Table 2. Bandgap of some solids
Material	$E_g$ (eV)
yttrium aluminium borate (YAl₃(BO₃)₄)	7.5
KZn₂BO₃Br₂	5.93
YSeBO₂	3.45
Ba₂Ca(BO₂)₆	6.97
Sr₂Mg(BO₃)₂	7.21
ThOs₃B₂	0